The accepted value for the band gap of KPb2C2O6F is approximately 3.9 eV. For Fe3C, the band gap is zero. With a band gap of 3.5 eV, CuSCN is a wide-gap material. Sc3NiC4 has no band gap: it is a metal. C8H22N2O20 is characterized by a band gap of about 4.01 eV. For PrB2Rh2C, the band gap is zero. C22H14 (P-1)'s band gap is 1.78 eV. MnCN2 is characterized by a band gap of 3.4 eV. CF0.5 exhibits a band gap of 2.2 eV. Another example is C (diamond), with a band gap of about 5.47 eV.